CeClO is a wide-gap material with a bandgap of 3.05 eV. It takes approximately 3.67 eV to lift an electron across the bandgap of Pb₂NbO₂(SeO₃)₂Cl. Zinc tantalate (ZnTa₂O₆) has a 4.36 eV bandgap. It takes about 2.9 eV to lift an electron across the bandgap of Mg₂YVO₆.